silver(I) fluoride (AgF)
Band gap: 2.8 eV

NaAg2
Band gap: 0 eV